Take the bandgap of cadmium gallium oxide (CdGa2O4) to be around 3.5 eV.

Mo2GaC has a bandgap of 0 eV. It is a metal.